It takes approximately 1.75 eV to lift an electron across the band gap of NiOOH. Pb₃MgNb₂O₉ is characterized by a band gap of around 3.41 eV. Gd₂TiZnO₆ is characterized by a band gap of 3.8 eV. CaLa₂Ti₃O₁₀ is known to have a band gap of 3.4 eV.